Some typical values of the band gap are 2.53 eV for CsPbBr1.8Cl1.2 and 3.08 eV for PbGa4S7.